| Crystal | E_g (eV) |
|---|---|
| ZrAl3 | 0 |
| Li0.02Mg0.99Zr0.99N2 | 2.0 |
| BaZr0.84Fe0.16O3 | 3.0 |
| SnZr0.58Ti0.42Se3 | 0.78 |
| ZrCo2Zn20 | 0 |
| ZrSiO4 | 6.5 |